Band gap
- Y2FeC4: 0 eV
- CsPbCO3F: 4.15 eV
- Al5C3N: 2.2 eV
- vanadium aluminium carbide: 0 eV
- titanium aluminum carbide 312: 0 eV
- C16H24Br2Cl2CuN2: 2.09 eV